SrNi2P2 has a band gap of 0 eV. It is a metal. The valence and conduction bands of Sr0.98Ba0.02SnO3 are separated by approximately 3.97 eV.